BaDy2MnO5 (Pnma) | experimental | unit cell a = 12.428 Å, b = 5.766 Å, c = 7.143 Å, 14.22 Å³ per atom
Ba2DySbO6 (Fm-3m, powder) | experimental | unit cell a = 8.425 Å
CoAs2S4O8F12 (P21/c) | experimental | unit cell 15.53 Å³ per atom
H8SN2O4 (Pnma) | experimental | unit cell a = 7.76 Å, b = 5.97 Å, c = 10.6 Å, 8.18 Å³ per atom
Dy2Co7B3 (P6/mmm) | experimental | unit cell a = 5.04 Å, c = 12.796 Å, 11.73 Å³ per atom
SrFe2As2 (I4/mmm, powder, tetragonal ThCr2Si2-type (122)) | experimental | unit cell a = 3.928 Å, c = 12.392 Å
C13H9N2 (C2/c, 296 K) | experimental | unit cell 9.95 Å³ per atom
Ga4Hg11(PCl4)4 (C2/m, 293 K) | experimental | unit cell a = 12.762 Å, b = 7.353 Å, c = 22.04 Å